Values from experiment

[experimental] Ca2CdPd2 (Immm, powder): unit cell = a = 4.45 Å, b = 5.9 Å, c = 8.63 Å
[experimental] Ni2MnIn (Fm-3m, powder, cubic L2_1 austenite, 300 K): unit cell = a = 6.07 Å
[experimental] Li4Ca(BO3)2 (Pnnm, powder): unit cell = a = 8.09 Å
[experimental] La2Pb4O7 (P-1, 293 K): unit cell = 19.6 Å³ per atom